PdSbTe
Bandgap: 0 eV

Pb0.93Sn0.07Te
Bandgap: 0.16 eV

dirubidium telluride (Rb2Te)
Bandgap: 3.3 eV

calcium telluride
Bandgap: 4.1 eV

Cu2ZnSiTe4
Bandgap: 1.47 eV

Cd0.9482Zn0.0518Te
Bandgap: 1.54 eV

PtBiTe
Bandgap: 0 eV

Pu2TeO2
Bandgap: 0.65 eV

ZrGeTe
Bandgap: 0 eV

tantalum ditelluride
Bandgap: 0 eV